Table 5. Bandgap of some solids
Material	E_g (eV)
YbFeO3	2.1
PrScO3	4.74
Zn0.9Ga0.1N0.1O0.9	2.82
Y2NiMnO6	1.68